It takes 3.23 eV to lift an electron across the gap of Rb2InP2S7.

The accepted value for the gap of Rb2Hg6S7 is about 1.55 eV.

Take the gap of Rb2LiVO4 to be around 3.8 eV.

For RbGeCl3, the gap is 3.9 eV.